formula	refractive index (experimental)
Al2GaN3 (P63mc, at 632.8 nm, in the basal plane)	2.174
Si2N2O (Cmc21, at 589 nm, least principal value)	1.74
K2CuCl4(H2O)2 (P42/mnm, at 589 nm, in the basal plane)	1.638
BaAl2(SiO4)2 (C2/c, at 589 nm, greatest principal value)	1.6
Tl3AsS4 (Pnma, at 632.8 nm, least principal value)	2.774
Fe2(SO4)3 (R-3, powder, at 589 nm)	1.775
NaH3SO5 (Cc, at 589 nm, middle principal value)	1.46
AlN (P63mc, film, 238 nm, at 632.8 nm, wurtzite, in the basal plane)	2.09
Mn3B2O6 (Pnnm, at 589 nm, greatest principal value)	1.821
HfO2 (P21/c, film, at 550 nm, monoclinic)	2.03
PbZrO3 (Pbam, film, at 800 nm)	2.36
Zn0.997Mn0.003O (P63mc, at 589 nm, in the basal plane)	2.013
SrTiO3 (Pm-3m, at 600 nm)	2.402
Ge (Fd-3m, at 5500 nm, 295 K)	4.014
HgS (P3121, at 598.5 nm, in the basal plane)	2.905
BaF2 (Fm-3m, at 2576.6 nm, fluorite)	1.4626
ZnN2H6Cl2 (Imma, powder, at 589 nm, greatest principal value)	1.624
Cu2H3ClO3 (P21/m, at 589 nm, greatest principal value)	1.846
Al0.419Ga0.581N (P63mc, film, at 1064 nm, in the basal plane)	2.21
CaWO4 (I41/a, at 600 nm, along c)	1.9343
Ca0.979Zn0.917Mg0.067Fe0.034Mn0.003C2O6 (R-3, at 589 nm, in the basal plane)	1.75
SiO2 (C2/c, at 589 nm, middle principal value)	1.595
BaCl2O7H2 (C2/c, powder, at 589 nm, least principal value)	1.564
Ca3Al2Ge3O12 (Ia-3d, powder, at 589 nm)	1.787
CdS (P63mc, at 671 nm, in the basal plane)	2.43
Na2C2O4 (P21/c, at 589 nm, least principal value)	1.415
Ba2Si3O8 (P21/c, powder, at 656 nm, greatest principal value)	1.641
PbZrO3 (Pbam, film, at 800 nm)	2.35
HgS (P3121, at 10000 nm, in the basal plane, 295 K)	2.6018
ThSiO4 (I41/amd, at 589 nm, in the basal plane)	1.827
SiO2 (P42/mnm, at 589 nm, along c)	1.826
AgCl (Fm-3m, at 1000 nm, 293 K)	2.0224